Li4P2S6 is a wide-gap material with a band gap of about 3.74 eV.

Li4MgGe2S7 is characterized by a band gap of around 4.12 eV.